Ag8GeTe6 has a band gap of 0.43 eV.

BiAgOS has a band gap of approximately 1.5 eV.

For magnesium silver antimonide (MgAgSb), E_g = 0.16 eV.

YbAgGe is metallic, so its band gap is 0 eV.

The accepted value for the band gap of silver gallium selenide is around 1.8 eV.

Ag2SrGeS4's band gap is 1.73 eV.

ZnAg is metallic, so its band gap is 0 eV.

The valence and conduction bands of Cs2AgF4 are separated by about 2.2 eV.

Consider LiAg3(RuO3)2, which has a band gap of 0.1 eV.

The band gap of Ag3AuTe2 is around 0.58 eV.